For PdPS, E_g = 1.4 eV.

How wide is the band gap in As0.41P0.59? It's around 0.19 eV.

Pb₂P₂Se₆ has a band gap of 1.88 eV.

What is the band gap of Ni₃P? It has none, as it is a metal.

The band gap is 2.34 eV in TlSbP₂S₆, against 1.88 eV in KEuPSe₄.